Forbidden gap
- SnS0.3Se0.7: 0.91 eV
- BaHgSnS4: 2.77 eV
- Cs2SnI3.18Br2.82: 1.52 eV
- CaSnN2: 2.3 eV
- Tl0.8In0.8Sn0.2Se2: 1.79 eV
- Pb0.8Sn0.2Te: 0.2 eV
- Si0.068Ge0.916Sn0.016: 0.71 eV
- La2SnSe5: 1.65 eV
- Cu2MgSn3S8: 1.65 eV
- Gd2SnSe5: 1.7 eV